Forbidden gap
- KFeS2: 0.35 eV
- In2FeS3.6Se0.4: 1.33 eV
- Nd4InSbS9: 2.12 eV
- K2Cu2ThS4: 2.17 eV
- Hg3S2I2: 2.25 eV
- Pb5S2I6: 1.8 eV
- LiLa3SnS7: 2.4 eV
- Dy3GaS6: 2.8 eV
- NbS3 (P21/m): 0.38 eV
- Cs2HgGe3S8: 3.27 eV